Task: give the experimental result for Zn2VO(PO4)2 (I4cm).
Answer: direction of the moments along c

Task: give the experimental result for Gd (P63/mmc, at the lowest temperatures).
Answer: direction of the moments 30° from c

Task: give the experimental result for TiNiO3 (R-3, at 2 K, by neutron diffraction, on a single crystal).
Answer: direction of the moments in the basal plane

Q: What direction of the moments has been measured for Ca(CoAs)2 (I4/mmm, on a single crystal)?
A: along c.

Q: What direction of the moments has been measured for Ce4Sb3 (I-43d, at 2 K, by neutron diffraction)?
A: along [001].

Task: give the experimental result for CsCuCl3 (P6122).
Answer: direction of the moments in the basal plane

Task: give the experimental result for Cr2ErSi2 (I4/mmm, of the Er moments, with the Cr moments along c, below 2.4 K, by neutron diffraction, for Er).
Answer: direction of the moments in the basal plane

Task: give the experimental result for Ho2CoGa8 (P4/mmm, of the Ho moments, by magnetisation measurements, on a single crystal, for Ho).
Answer: direction of the moments along c

Task: give the experimental result for Ag2FeKO8V2 (P-3, at 1.5 K, by neutron diffraction, on a powder).
Answer: direction of the moments in the basal plane

Q: What direction of the moments has been measured for EuAgAs (P63/mmc, at 5 K, by neutron diffraction, on a single crystal)?
A: in the basal plane.

Q: What direction of the moments has been measured for Nd (P63/mmc, at a low temperature)?
A: in the basal plane.

Task: give the experimental result for HoCr2Si2 (I4/mmm, of the Cr moments, by neutron diffraction, for Cr).
Answer: direction of the moments along c